CsIn0.33W1.67O6 is a wide-gap material. Its band gap is about 3.5 eV. The conduction band of CsSnBrCl₂ lies approximately 2.42 eV above its valence band. For Cs₂CdSn₃Se₈, Eg = 2.16 eV. Cs₂CdGe₃Se₈ is a semiconductor. Its band gap is around 2.49 eV. CsSnBr₂Cl has a band gap of about 2.1 eV. Cs₄PbBr₆ (Eg = 3.9 eV) is a wide-gap material. The conduction band of CsZnDyTe₃ lies 2.12 eV above its valence band. For Cs₂Au₂I₆, Eg = 1.31 eV. For Cs₂NaBiCl₆, Eg = 3.42 eV. The valence and conduction bands of CsCuS₆ are separated by approximately 2.2 eV.